Reported measurements

KCrS2 (R-3m): Néel temperature of KCrS2, below which the Cr spins are parallel within each Cr plane and alternate in sign from one plane to the next (A-type antiferromagnet) by measurement -> value 38 K
Mn3Pt (Pm-3m, powder): Néel temperature (±10 K) of Mn2.76Fe0.21Pt1.03, with Fe on about 7% of the Mn sites: the triangular antiferromagnet turns directly paramagnetic, without the collinear phase that undoped Mn3Pt has between 365 and 475 K by measurement -> value 455 K
GdB6 (Pm-3m): Curie-Weiss temperature (negative means antiferromagnetic exchange) of unsubstituted GdB6, the x = 0 reference for Gd1-xLaxB6; it becomes -46 K when x = 0.27 of the Gd is replaced by La by measurement -> value -66 K
V2O3 (R-3c, powder): Temperature of the transition from paramagnetic metal to antiferromagnetic insulator in (V1-xTix)2O3 just below the critical Ti fraction x of about 0.05, the lowest it falls to before the insulating phase vanishes (approximate, on heating) by measurement -> value 60 K
Nb (Im-3m, polycrystal): Melting temperature under a pressure of 117 GPa (2750 K at ambient pressure), approximate, from the loss of the bcc Bragg peaks and onset of diffuse scattering by measurement -> value 4900 K
TiAu (Pmma, polycrystal): Antiferromagnetic Néel temperature under 9.7 GPa of quasi-hydrostatic pressure (30.7 K at 2.2 GPa in the same sample) by measurement -> value 28.5 K
Cr2CuSe4 (Fd-3m, powder): Ferromagnetic Curie temperature of Zn-free CuCr2Se4, the reference for the series with Cu replaced by Zn (it stays above 400 K at 25% and 50% Zn) by measurement -> value 436 K
LiNbO3 (R3c): Ferroelectric Curie temperature of LiNb0.36Ta0.64O3 (64% of Nb replaced by Ta) by measurement -> value 1092 K
BaTiO3 (R3m, polycrystal): Ferroelectric Curie temperature (approximate; cubic paraelectric to tetragonal ferroelectric) with 8% of Ti replaced by Zr (lowered from about 404 K in pure BaTiO3) by measurement -> value 368 K
FeAgO2 (P63/mmc, powder, orthorhombic setting): Néel temperature of 2H-AgFeO2: on cooling, the paramagnet orders into an incommensurate collinear antiferromagnetic spin-density wave, modulated within the triangular Fe planes (k = (0, q, 0), q ≈ 0.39-0.405, orthorhombic setting), with moments along c by measurement -> value 18 K
La(MnGe)2 (I4/mmm): Neel temperature (onset of antiferromagnetic order within the (001) Mn planes) of LaMn1.875Fe0.125Ge2, with 6.25% of the Mn replaced by Fe by measurement -> value 435 K
FeBr2 (P-3m1): Exchange constant J1/kB between nearest-neighbour Fe spins within a layer, from a fit of measured spin waves with three in-layer neighbour shells; effective S = 1, energy per pair -J(SxSx + SySy + SzSz/0.78), so positive favours parallel spins by measurement -> value 4.8 K